LaOCuSe exhibits a band gap of around 2.8 eV.

Ba2MnO2Ag1.86Se2 is a semiconductor with a band gap of around 1.18 eV.